{"formula": "TlAgPSe3 (P21/c)", "source": "experimental", "unit cell": "a = 10.306 Å, b = 12.59 Å, c = 9.57 Å"}
{"formula": "Ti2Al0.49Ga0.51C (P63/mmc)", "source": "experimental", "unit cell": "a = 3.063 Å, c = 13.491 Å"}
{"formula": "Ni3Pb2S2 (R-3m, powder)", "source": "experimental", "unit cell": "a = 5.591 Å"}
{"formula": "TbFe4Cu3O12 (Im-3, 100 K)", "source": "experimental", "unit cell": "a = 7.367 Å, 10.00 Å³ per atom"}
{"formula": "FeMn0.4Co1.4O4 (Fd-3m)", "source": "experimental", "unit cell": "a = 8.4 Å"}
{"formula": "La5Bi3Br (P63/mcm)", "source": "experimental", "unit cell": "a = 9.742 Å, c = 6.795 Å"}
{"formula": "HoAu2 (I4/mmm)", "source": "experimental", "unit cell": "a = 3.677 Å, c = 8.942 Å, 20.15 Å³ per atom"}
{"formula": "Ba2KNaTe2O9 (P63/mmc, 6H-BaTiO3-type triple perovskite, 293 K)", "source": "experimental", "unit cell": "a = 5.963 Å, c = 14.94 Å"}